Energy gap
- C30H38N2O2S2: 2.52 eV
- aluminum nitride: 6.2 eV
- Na3C3N3O3: 5.06 eV
- trinickel nitride (Ni3N): 0 eV
- CuNbN2: 1.3 eV
- CoC2(SN)2: 3.2 eV